The forbidden gap is 3.5 eV in CsZr0.5W1.5O6, against 3.22 eV in zinc molybdenum oxide. Consider dicobalt trioxide (Co₂O₃), which has a forbidden gap of 1.8 eV. Barium tin oxide (BaSnO₃) has a 3.1 eV forbidden gap. Pb₂Pd(SeO₃)₂Cl₂ (E_g = 1.96 eV) is a semiconductor. Sr(SbO₃)₂ exhibits a forbidden gap of approximately 5.0 eV.